Yttrium indium oxide (YInO₃) has a 3.8 eV bandgap. Barium indate (Ba₂In₂O₅) is characterized by a bandgap of 2.94 eV. What is the bandgap of Dy₂Mo₂O₇? It is around 0.17 eV. The conduction band of yttrium scandium aluminum garnet (Y₃Sc₂Al₃O₁₂) lies 6.0 eV above its valence band. Co(SbO₃)₂ possesses a bandgap of 1.82 eV. Iron vanadate ($E_g$ = 2.1 eV) is a semiconductor.